formula & method & unit cell \\
\hline
FeGa2O4 (Fd-3m, cubic spinel) & experiment & a = 8.363 Å \\
CrS (P63/mmc, polycrystal, 295 K) & experiment & a = 3.469 Å, c = 5.786 Å \\
Nd4S3N2 (Pnnm) & experiment & a = 6.352 Å, b = 15.37 Å, c = 3.978 Å \\
CrN (Fm-3m) & experiment & a = 4.144 Å, 8.90 Å³ per atom \\
TlPH2O3 (Pna21, 150 K) & experiment & a = 6.603 Å, b = 6.785 Å, c = 8.836 Å, 14.14 Å³ per atom \\
CsCu2H2C3N3O (Pbca) & experiment & a = 6.781 Å, b = 27.113 Å, c = 8.76 Å, 16.78 Å³ per atom \\
TiP2O7 (Pa-3, 293 K) & experiment & a = 23.534 Å \\
C13H15ClO7 (P1, 293 K) & experiment & 9.43 Å³ per atom \\
CeSi4Ni9 (I4/mcm) & experiment & a = 7.846 Å, c = 11.453 Å, 12.59 Å³ per atom \\
C14H18CoN2O5 (P1, 130 K) & experiment & 11.22 Å³ per atom \\
La3InC (Pm-3m, powder) & experiment & a = 5.2 Å \\
BaNi9P5 (P63/mmc) & experiment & a = 6.536 Å, c = 10.854 Å \\
Co2H10C12S2O11 (C2/c, 173 K) & experiment & 10.50 Å³ per atom \\
Ni3Ga7 (Im-3m) & experiment & a = 8.428 Å \\
YLuV2O8 (I41/amd) & experiment & a = 7.066 Å, c = 6.259 Å \\
NaCoPO4 (P21/c, 150 K) & experiment & 13.75 Å³ per atom \\
La2CoPtO6 (P21/c, powder, 130 K) & experiment & a = 5.574 Å, b = 5.669 Å \\
BaAlGeH (P3m1, 300 K) & experiment & a = 4.345 Å, c = 5.216 Å, 21.32 Å³ per atom \\
LaAu2Ge2 (I4/mmm, powder, ThCr2Si2-type tetragonal, 300 K) & experiment & a = 4.422 Å, c = 10.45 Å \\
BaBr2O6 (C2/c) & experiment & 17.99 Å³ per atom \\
NiPt (P4/mmm, film, 50 nm) & experiment & c = 3.588 Å \\
LiMn1.75Ti0.25O4 (Fd-3m) & experiment & a = 8.257 Å \\
MnNi2Sn (Fm-3m) & experiment & a = 6.06 Å, 13.91 Å³ per atom \\
Ca4Bi6O13 (Amm2) & experiment & c = 5.937 Å \\
HfPt8 (I4/mmm, polycrystal) & experiment & a = 8.4 Å, c = 3.955 Å \\
Y2SiO5 (C2/c) & experiment & 13.32 Å³ per atom \\
NaMgSb (P4/nmm) & experiment & c = 7.64 Å \\
Ti0.7Fe1.3O3 (R-3) & experiment & a = 5.073 Å, c = 13.943 Å \\
U3O8 (P-31m) & experiment & a = 6.815 Å, c = 4.136 Å, 15.12 Å³ per atom \\
Gd2MgGe2 (P4/mbm) & experiment & a = 7.291 Å, c = 4.283 Å, 22.77 Å³ per atom \\
Zn0.99Cu0.01Ga2O4 (Fd-3m) & experiment & a = 8.333 Å \\
ZrSiO4 (I41/amd) & experiment & a = 6.607 Å, c = 5.982 Å, 10.88 Å³ per atom \\